When Sc2VB2Ir5 (P4/mbm) is measured, the unit cell is a = 9.29 Å, c = 3.116 Å, 13.45 Å³ per atom.
Researchers measured C5H5O2 (P-1, 100 K) and found that its unit cell is 9.91 Å³ per atom.